Mn2AlB2 (Cmmm, powder, 8 K): Ferromagnetic ordered moment, averaged over the mixed Mn/Fe site, with 90% of the Mn in Mn2AlB2 replaced by Fe | experimental | value 1.25 muB per metal atom